What is the band gap of RuP4? It is around 0.38 eV. ZrRuP is a metal, with no band gap. For LaORuP, the band gap is zero. Take the band gap of RuS1.95 to be 1.36 eV. SrRu4Sb12 is a metallic conductor, and has no band gap. RuGe is a narrow-gap material with a band gap of around 0.15 eV.